Measured properties

[experimental] BeO (P63mc): Knoop hardness = 13 GPa
[experimental] B12P2 (R-3m, polycrystal, load 2 N): Knoop hardness = 26 GPa